$E_g$(chromium silicon telluride (CrSiTe3)) = 0.4 eV. The energy gap of CrAsRh is 0 eV, as it is metallic.